The band gap is 3.44 eV for zinc orthotitanate, 1.63 eV for SrTiN2, 0 eV for Ti2GeC, 4.09 eV for KLaTiO4, 3.4 eV for CaLa2Ti3O10, 0 eV for Ti2InC, 1.86 eV for LiCu3TiSe4, 3.52 eV for lithium hexatitanate, 3.1 eV for BIT (Bi4Ti3O12) and 0 eV for titanium monoarsenide (TiAs).